The forbidden gap of LaRu4As12 is 0 eV, as it is metallic.

What is the forbidden gap of PrRu4Sb12? It has none, as it is a metal.

The forbidden gap of La2Rh3Si5 is 0 eV, as it is metallic.

What is the forbidden gap of GdRh2Si2? It has none, as it is a metal.

Ge3Rh5 is a metallic conductor, and has no forbidden gap.

The forbidden gap of RhBe2 is 0 eV, as it is metallic.